Table 2. Bandgap of some solids
Material	E_g (eV)
Ga₂Se₃ (sphalerite)	1.98
In₄SnSe₄	1.6
Cs₂MnP₂Se₆	2.19
TlBiP₂Se₆	1.23
Rb₂Ag₂GeSe₄	1.83
CsHfCuSe₃	1.2
AgGaSnSe₄	1.7
PbTe0.55Se0.35S0.1	0.32
Cd0.37Zn0.63Se	2.23
SnS1.76Se0.24	1.95